With a band gap of about 4.01 eV, K₂SbF₂Cl₃ is a wide-gap material. CsPbCO₃F is a wide-gap material. Its band gap is around 4.15 eV.